TlInGe2Se6 is a semiconductor whose band gap is 2.38 eV.

InSbSe3 (E_g = 1.1 eV) is a semiconductor.

Ga0.6In0.4Sb has a 0.4 eV band gap.

CdAlInS4 (E_g = 3.2 eV) is a wide-gap material.

What is the band gap of Ga0.5In0.5As? It is 0.72 eV.

Hexaindium heptasulfide (In6S7) is a semiconductor. Its band gap is 0.64 eV.